Co(SiP)3 has an energy gap of about 1.46 eV.

Sr2Co(BO3)2 possesses an energy gap of 3.5 eV.

PuCoGa5 is metallic, so its energy gap is 0 eV.

Y2Co17 is a metallic conductor, and has no energy gap.

The energy gap of CoHf2 is 0 eV, as it is metallic.

CoS2 is a metallic conductor, and has no energy gap.